The accepted value for the band gap of Cu0.735Ga0.71Ge0.285S2 is 2.11 eV. The valence and conduction bands of GeFe₂O₄ are separated by about 2.3 eV.